Bandgap
- Zn₅CdSe₆: 2.43 eV
- Ag₂CdGeS₄: 2.32 eV